How wide is the forbidden gap in ferrous chromite? It's approximately 2.5 eV. Chromium(III) oxychloride (CrOCl) has a forbidden gap of 2.8 eV.